Some typical values of the band gap are 2.61 eV for Cu1.1Al0.9Se1.9, 2.49 eV for Cu2BaGeS4, 1.88 eV for Cu2BaGeSe4, 2.56 eV for Cu2SiS3, 2.58 eV for YCuOSe, 2.1 eV for copper(I) oxide, 1.5 eV for CaCuO2, 1.3 eV for KHfCuSe3, 1.7 eV for KHfCuS3 and 2.19 eV for Rb2TiCu2S4.